Thallium metal (Tl) is metallic, so its band gap is 0 eV. The band gap of thallium monosulfide (0.9 eV) is narrower than that of HgTlS2 (1.28 eV). For thallium(III) oxide, the band gap is 1.4 eV. Tl2Ge2S5 is a semiconductor whose band gap is 2.6 eV. TlMg has no band gap: it is a metal. It takes 2.04 eV to lift an electron across the band gap of Tl6SI4. Tl0.8In0.8Sn0.2Se2 is known to have a band gap of about 1.79 eV. Thallium pentasulfide is a semiconductor with a band gap of around 1.5 eV. Another example is Tl2SiSe3, with a band gap of 2.1 eV.